| Crystal | Eg (eV) |
|---|---|
| Sr2Si5N8 | 4.68 |
| pentatantalum trisilicide (Ta5Si3) | 0 |
| yttrium disilicide | 0 |
| CeCo2Si2 | 0 |
| osmium monosilicide | 0.34 |
| KYbSiS4 | 2.34 |
| Nb4NiSi | 0 |
| Cu2SrSiS4 | 3.04 |
| CeRhSi3 | 0 |
| Sc5Si3 | 0 |